$E_g$(Pr2TeO6) = 3.7 eV. The accepted value for the band gap of sodium stannate (Na2SnO3) is 4.2 eV. For lanthanum chromium oxide (LaCrO3), $E_g$ = 3.21 eV. Another example is silver(I) oxide, with a band gap of 1.2 eV. Na3C3N3O3 ($E_g$ = 5.06 eV) is an insulator. For ZnCaOS, $E_g$ = 3.7 eV. The conduction band of Sr2CaMoO6 lies 2.7 eV above its valence band. $E_g$(Bi0.5Y0.5VO4) = 2.7 eV. The conduction band of ScV0.3P0.7O4 lies approximately 3.94 eV above its valence band. With a band gap of 2.6 eV, RbPb2Nb3O10 is a semiconductor.